Experimental results

formula, source, value [% Ga on the Al sites]
"UAlCo (P-62m): Approximate Ga content at which ferromagnetism sets in as Ga replaces Al in UCoAl1-xGax; with less Ga the ground state is paramagnetic, as in UCoAl", measured, 20